Measured properties

- C6H5N4Cl (P21/c, 100 K): unit cell (experimental) 11.13 Å³ per atom
- In0.698Pd0.892Au0.41 (Pm-3m): unit cell (experimental) a = 3.229 Å